How wide is the energy gap in Na2CaV4O12? It's about 2.92 eV.

Eg(Na4MgSi2Se6) = 2.85 eV.

NaTaO3 is a wide-gap material with an energy gap of 4.0 eV.

Another example is NaF, with an energy gap of around 11.5 eV.